Experimental results

According to lab measurements, BaTbFeCuO5 (P4mm) has a unit cell of a = 3.887 Å, c = 7.679 Å.

In the laboratory, LiMgN (F-43m) shows a unit cell of a = 4.955 Å.

According to lab measurements, C7H5BrO3 (P-1, 120 K) has a unit cell of a = 6.963 Å, b = 7.171 Å, c = 8.016 Å.

According to lab measurements, Ce2Mn3Cu9P7 (P-6, 173 K) has a unit cell of a = 9.659 Å, c = 3.869 Å, 14.88 Å³ per atom.

In the laboratory, TlNO3 (Pnma, 300 K) shows a unit cell of a = 12.355 Å, b = 8.025 Å, c = 6.298 Å, 15.61 Å³ per atom.

According to lab measurements, K7CaY2B15O30 (R32, 296 K) has a unit cell of a = 13.218 Å, c = 14.949 Å, 13.71 Å³ per atom.

According to lab measurements, Cs3CaBiP4O14 (P212121, 293 K) has a unit cell of a = 9.287 Å, b = 9.429 Å, c = 17.616 Å, 16.77 Å³ per atom.

In the laboratory, C18H15Cl6NO5 (P1, 298 K) shows a unit cell of 11.86 Å³ per atom.

According to lab measurements, C6H14O5 (P21, 150 K) has a unit cell of 7.96 Å³ per atom.

In the laboratory, CuH4C5N3O (Pnma, 295 K) shows a unit cell of a = 5.904 Å, b = 11.593 Å, c = 9.038 Å, 11.05 Å³ per atom.

In the laboratory, Cs3Ge4Au (Pmmn) shows a unit cell of a = 7.179 Å, b = 12.993 Å, c = 6.122 Å.

In the laboratory, Na3BiO4 (P2/c) shows a unit cell of a = 5.871 Å, b = 6.696 Å.

According to lab measurements, Ir0.54Cr0.46O2 (P42/mnm, 90 nm) has a unit cell of a = 4.466 Å, c = 3.059 Å.

According to lab measurements, Ca5Ge3 (I4/mcm) has a unit cell of a = 7.716 Å, c = 14.885 Å, 27.69 Å³ per atom.

In the laboratory, Na2Ca(CO3)2 (Pca21, orthorhombic P21ca, b, setting) shows a unit cell of b = 8.722 Å.

In the laboratory, ZrRuSi (P-62m) shows a unit cell of a = 6.684 Å, c = 3.672 Å.

In the laboratory, Ni3B (Pnma, powder) shows a unit cell of a = 5.227 Å, b = 6.613 Å, c = 4.39 Å.

In the laboratory, CuC3N4H5S (P21/c, 293 K) shows a unit cell of 10.75 Å³ per atom.

According to lab measurements, Bi2Te4O11 (P21/c) has a unit cell of 15.40 Å³ per atom.

In the laboratory, Sr3ZnIrO6 (R-3c, powder) shows a unit cell of a = 9.639 Å, c = 11.214 Å.

According to lab measurements, ZnH2C4O4 (C2/c, 298 K) has a unit cell of 10.84 Å³ per atom.

According to lab measurements, Co3Sn2S1.2Se0.8 (R-3m) has a unit cell of a = 5.397 Å, c = 13.441 Å.

In the laboratory, LiPt (P-6m2) shows a unit cell of a = 2.728 Å, c = 4.226 Å, 13.62 Å³ per atom.

In the laboratory, Tm9Fe10Ge10 (Immm) shows a unit cell of a = 5.386 Å, b = 13.306 Å, c = 13.916 Å, 17.19 Å³ per atom.

According to lab measurements, InCuSe2 (I-42d) has a unit cell of a = 5.794 Å, c = 11.554 Å, 24.24 Å³ per atom.

According to lab measurements, MnAg3I6O18 (P-1, 293 K) has a unit cell of 14.88 Å³ per atom.

According to lab measurements, V2Si0.91C (P63/mmc) has a unit cell of a = 2.952 Å, c = 12.104 Å.

According to lab measurements, Ni3In7 (Im-3m, 295 K) has a unit cell of a = 9.188 Å.

In the laboratory, Pd7Se2 (P21/c) shows a unit cell of 15.45 Å³ per atom.

In the laboratory, Mg0.992Al1.791Fe0.218O4 (Fd-3m, 296 K) shows a unit cell of a = 8.12 Å.

According to lab measurements, CuAl0.2Ga0.8Te2 (I-42d) has a unit cell of a = 5.984 Å, c = 11.976 Å.

According to lab measurements, BaGa2Ge2O8 (C2/c) has a unit cell of 15.65 Å³ per atom.